$E_g$(NiMoO₄ (C2/m)) = 2.2 eV.

The band gap of HoNiSb is around 0.15 eV.

CeNi₉Si₄ is a metal, with no band gap.

CeNi₅ is a metal ($E_g$ = 0 eV).

Thulium nickel borocarbide (TmNi₂B₂C) is metallic, so its band gap is 0 eV.

$E_g$(nickel dichloride (NiCl₂)) = 4.7 eV.